YMnO3 (Eg = 1.28 eV) is a semiconductor. Take the band gap of Tm2O3 to be 5.4 eV. LiIn(IO3)4's band gap is 4.27 eV. For CuB2O4, the band gap is approximately 4.0 eV. CdSnO3's band gap is 3.0 eV. How wide is the band gap in ThTeO? It's approximately 1.45 eV. SnO (Eg = 0.7 eV) is a semiconductor. Li0.062Ni0.938O possesses a band gap of approximately 3.89 eV. For YPO4, Eg = 8.1 eV. Ca2CuO3 possesses a band gap of around 1.7 eV.